It takes 3.5 eV to lift an electron across the band gap of copper scandium oxide.

E_g(Sr2FeGe2S6O) = 2.24 eV.